Reported measurements

compound, source, unit cell
"C8H9NO6 (Pc, 298 K)", lab-measured, 10.1 Å³ per atom
"RbCuHfSe3 (Cmcm, 173 K)", lab-measured, "a = 3.87 Å, b = 15.08 Å, c = 10.15 Å"
"V0.7Nb1.3SC (P63/mmc, 293 K)", lab-measured, "a = 3.26 Å, c = 11.35 Å"
LaSnPt (Pnma), lab-measured, "a = 7.56 Å, b = 4.66 Å, c = 8.05 Å, 23.6 Å³ per atom"